NaInS2 possesses a forbidden gap of 2.3 eV. Nickel antimony sulfide is metallic, so its forbidden gap is 0 eV. The forbidden gap of BaHf0.54Zr0.46S3 is approximately 1.94 eV. Going from CuPbAsS3 to KYGeS4, the forbidden gap rises from 1.33 eV to 3.15 eV. The forbidden gap of LaTmS3 (1.6 eV) is narrower than that of gadolinium sulfofluoride (2.53 eV). Cu2BaSnSe2S2 exhibits a forbidden gap of 1.63 eV. Cu2Sn3S7 has a forbidden gap of about 0.93 eV. E_g(Hg3AsS4Cl) = 2.41 eV.